| Material | Forbidden gap (eV) |
|---|---|
| Lu0.5Dy0.5VO4 | 3.64 |
| DyV₂BiO₈ | 2.66 |
| ErAgGe | 0 |
| erbium sesquisulfide (Er₂S₃) | 2.58 |